| Compound | Band gap (eV) |
|---|---|
| Sr3Sc2Ag2Se2O5 | 2.4 |
| Sc | 0 |